With a band gap of about 1.66 eV, Tl0.9In0.9Sn0.1Se2 is a semiconductor. In4SnSe4 possesses a band gap of approximately 1.6 eV.